zirconium dodecaboride
Forbidden gap: 0 eV

RbCuZrS3
Forbidden gap: 1.44 eV

RbCuZrSe3
Forbidden gap: 0.95 eV

Zr2.86N3.52O0.48
Forbidden gap: 1.75 eV